UAu2Al is a metal, with no band gap.

The accepted value for the band gap of silver thioaluminate is about 3.13 eV.

Al0.44In0.56P exhibits a band gap of about 2.33 eV.

Gadolinium orthoaluminate is an insulator with a band gap of 7.08 eV.